Reported measurements

Measurements on Cs2Mo2PbO8 (C2/m, 296 K) yield a unit cell of 19.26 Å³ per atom.

Measurements on Ta(ICl)2 (Immm, 295 K) yield a unit cell of b = 8.315 Å.

By experiment, one obtains for Sr2CuTe0.6W0.4O6 (I4/m) a unit cell of a = 5.432 Å, c = 8.44 Å.

Measurements on TbPaO4 (Fm-3m) yield a unit cell of a = 5.387 Å.

Measurements on SnMoO4 (P213, powder) yield a unit cell of a = 7.263 Å.

Measurements on Sr2EuRuO6 (P21/c, powder) yield a unit cell of a = 5.806 Å, b = 5.846 Å.

By experiment, one obtains for AgInP2Se6 (P-31c, powder, 295 K) a unit cell of c = 13.322 Å.

Measurements on NaAlTi3O8 (C2/m, powder, monoclinic tunnel structure, Al/Ti disordered on 4i) yield a unit cell of a = 12.1 Å, b = 3.77 Å, c = 6.4 Å.

Measurements on Zr2AgPdF11 (C2/m) yield a unit cell of 15.31 Å³ per atom.

By experiment, one obtains for Li5NCl2 (Fm-3m, powder, Li-deficient antifluorite, N/Cl disordered) a unit cell of a = 5.39 Å.

By experiment, one obtains for MnH6C6S2N4 (P21/c, 113 K) a unit cell of 13.77 Å³ per atom.

By experiment, one obtains for Li8SnO6 (R-3) a unit cell of a = 5.464 Å, c = 15.267 Å, 8.77 Å³ per atom.